SrPb₃ is a metallic conductor, and has no band gap.

Ba0.75Sr1.25ZnWO6's band gap is about 3.58 eV.

SrPd₃O₄'s band gap is 0.22 eV.

The conduction band of Ag₂SrGeS₄ lies around 1.73 eV above its valence band.

Sr₂TiO₃F₂ is a wide-gap material whose band gap is about 3.36 eV.

For SrCuO₂, the band gap is 1.42 eV.

For SrIr₂, the band gap is zero.

SrPt₄Ge₁₂ is metallic, so its band gap is 0 eV.

Strontium magnesium disilicate (Sr₂MgSi₂O₇) possesses a band gap of 7.0 eV.

For Sr2Ni0.4Zn0.6TeO6, E_g = 3.86 eV.